{"formula": "Ir (Fm-3m): Initial rise of the volume per atom of fcc Ir with Re atomic fraction x (positive means expansion): the linear coefficient of the fit V = 14.15 + 0.17 x + 0.82 x^2 cubic angstroms per atom to measured volumes of single-phase fcc Ir(1-x)Re(x) alloys", "source": "experimental", "value [A^3 per atom per unit Re atomic fraction]": 0.17}